Table 6. Gap of some solids
Material	$E_g$ (eV)
Rb₂TeCl₆	2.38
Ba₅In₄Te₄S₇	2.13